Cd2BiVO6 has a wider band gap (2.78 eV) than TlBiP2Se6 (1.23 eV). MgBi2O6 (Eg = 1.8 eV) is a semiconductor. Bi2TeSe2 is a narrow-gap material with a band gap of 0.25 eV. NaBiMoWO8 is characterized by a band gap of 3.24 eV. Bi0.6Dy0.4VO4 is a semiconductor with a band gap of 2.62 eV. The band gap is 2.6 eV in sodium metabismuthate, against 0.1 eV in caesium bismuth telluride (CsBi4Te6). The band gap of BiPt is 0 eV, as it is metallic. Cesium nonachlorodibismuthate is a wide-gap material. Its band gap is approximately 3.28 eV.